{"formula": "FeRh (Pm-3m, film): Approximate magnetization of the ferromagnetic phase just above the antiferromagnetic-to-ferromagnetic transition (not a low-temperature value), the same for (001) films under biaxial compression (c/a = 1.016) and biaxial tension (c/a = 0.993): no change with strain was resolved", "source": "measured", "value [emu/cm3]": 1100}